The band-gap energy is 1.66 eV for HfS1.2Se0.8, 0.9 eV for Cr2S3, 1.41 eV for CsCu5S3, 3.92 eV for KSrPS4, 2.1 eV for BaPrCuS3 and 3.26 eV for BaGa2GeS6.